The valence and conduction bands of CsTaWO₆ are separated by 3.5 eV.

Consider CsZr0.5W1.5O6, which has an energy gap of about 3.5 eV.

Cs₄PbCl₆ is characterized by an energy gap of 4.37 eV.

CsPb₂Br₅ is known to have an energy gap of 3.4 eV.

CsF exhibits an energy gap of 9.9 eV.

Take the energy gap of Cs₃Sb₂Br₉ to be about 2.36 eV.